The valence and conduction bands of FeNiSb6 are separated by 0.16 eV. The gap of GaAs0.25Sb0.75 (0.68 eV) is narrower than that of AgPbSbS3 (1.5 eV). SrFe4Sb12 is a metallic conductor, and has no gap. AuSb2 has no gap: it is a metal. $E_g$(Ba2Mn2Sb2O) = 0.59 eV. GaAs0.2Sb0.8 is known to have a gap of around 0.68 eV. With a gap of 1.39 eV, Pb10Ag3Sb11S28 is a semiconductor. K3Sb (α) has a wider gap (1.1 eV) than Si2Sb2Te5 (0.62 eV).